Vanadium beryllide is metallic, so its forbidden gap is 0 eV. The accepted value for the forbidden gap of beryllium aluminate (BeAl₂O₄) is 9.0 eV. The conduction band of RbBe₂BO₃F₂ lies 8.18 eV above its valence band. Plutonium beryllide is a metal, with no forbidden gap. MoBe₁₂ has no forbidden gap: it is a metal. Uranium beryllide has no forbidden gap: it is a metal. What is the forbidden gap of beryllium? It has none, as it is a metal. Beryllium sulfide is known to have a forbidden gap of 5.5 eV. FeBe₂ has no forbidden gap: it is a metal. The forbidden gap of ReBe₂₂ is 0 eV, as it is metallic.